The band-gap energy is 0.6 eV for Cr₂Ge₂Te₆, 3.02 eV for LiLa₃GeS₇, 0.17 eV for Tl₂GeTe₅, 5.68 eV for MgGeO₃, 0 eV for MnGe, 0 eV for Ta₂Ge, 0 eV for UGe₂, 3.18 eV for Li₂Mg₂Ge₂S₆, 0.28 eV for Pb0.94Ge0.06Se and 0 eV for YbCuGe.